Cu₆Si₆O₂₄H₁₂ (Eg = 3.8 eV) is a wide-gap material.

TaON (P21/c) has a 2.4 eV forbidden gap.

What is the forbidden gap of Ag₂Nb₄O₁₁? It is approximately 3.1 eV.

With a forbidden gap of 2.58 eV, LiFeP₂O₇ is a semiconductor.